MgBr₂ is an insulator whose bandgap is approximately 8.2 eV.

What is the bandgap of HgMg₂? It has none, as it is a metal.

Take the bandgap of Mg(ScSe₂)₂ to be about 2.3 eV.

The bandgap in MgNb₂O₆ amounts to 4.2 eV.